For Tl0.8In0.8Sn0.2Se2, E_g = 1.79 eV.

What is the energy gap of Ba₃Ta₂Se₉? It is about 1.6 eV.

CdIn₂Se₂S₂'s energy gap is approximately 1.95 eV.

ZnAl₂Se₄ exhibits an energy gap of about 3.5 eV.

How wide is the energy gap in Tl₃AsSe₃? It's 1.3 eV.

GaNb₄Se₈'s energy gap is 0.12 eV.